The band gap of CeIr5 is 0 eV, as it is metallic.

The band gap in IrSb2 amounts to 0.98 eV.

V3Ir is a metal, with no band gap.

LaIr5 is a metallic conductor, and has no band gap.

Ir2Y has a band gap of 0 eV. It is a metal.

Take the band gap of indium(III) nitride to be about 0.7 eV.